Ba₃ScInO₅Cu₂S₂
Bandgap: 2.41 eV

AgGaS₂
Bandgap: 2.7 eV